Table 7. Energy gap of some solids
Material	Eg (eV)
Rh2Sr	0
SrGe3	0